Values from experiment

Mn2SiO4 (Pnma, at 589 nm) by measurement -> birefringence 0.0423